URuSn is a metallic conductor, and has no gap.

U3Sb4Rh3 has no gap: it is a metal.

U2PtC2 is metallic, so its gap is 0 eV.

Uranium diarsenide has no gap: it is a metal.

Triuranium disilicide (U3Si2) has no gap: it is a metal.

Uranium monoantimonide is a metal (E_g = 0 eV).

As4U3 is metallic, so its gap is 0 eV.

UCo2Zn20 is a metal, with no gap.

The gap of U2Co3Si5 is 0 eV, as it is metallic.

For UIrGa, the gap is zero.